Table 4. Bandgap of some solids
Material	E_g (eV)
CeRu4As12	0.1
ScRuSi	0
BaRu2As2	0
RuTi	0
NbRu3	0
BaRu4Sb12	0